CuInSnSe4 has a band gap of around 0.71 eV. The band gap of CsInSn2Se6 is approximately 1.78 eV. Cu0.88Ag0.1InTe2 possesses a band gap of approximately 0.96 eV. Gd2InSbO7 is a semiconductor whose band gap is 2.9 eV.